| Material | E_g (eV) |
|---|---|
| Ti₇₀Nb₃₀ | 0 |
| NbSn₂ | 0 |